| Material | Energy gap (eV) |
|---|---|
| silver aluminium telluride | 2.27 |
| AgGaSiSe₄ | 2.63 |
| silver antimony sulfide | 1.72 |
| magnesium silver antimonide (MgAgSb) | 0.16 |